{"formula": "Li3N (P6/mmm): Curie-Weiss effective moment (not an ordered or saturation moment) per Ni in Li2(Li0.57Ni0.43)N, Ni on the linearly coordinated Li site, the same for field parallel and perpendicular to c, fitted over 150-300 K; the spin-only effective moment of Ni+ is 1.7 muB", "source": "measured", "value [muB per Ni]": 1.3}
{"formula": "Li3N (P6/mmm, along c): Curie-Weiss effective moment (not an ordered or saturation moment) per Ni dopant in Li2(Li0.929Ni0.071)N, Ni on the linearly coordinated Li site, field parallel to c, fitted over 150-300 K; the spin-only effective moment of Ni+ is 1.7 muB", "source": "measured", "value [muB per Ni]": 2.6}